Mg2Ge0.2Si0.8 is a semiconductor with a gap of 0.79 eV. For Si0.068Ge0.916Sn0.016, the gap is 0.71 eV. Nb5Si3 has no gap: it is a metal. The accepted value for the gap of Sr2SiS4 is 4.35 eV. Take the gap of Tl2SiS3 to be 2.6 eV. For UIr2Si2, the gap is zero.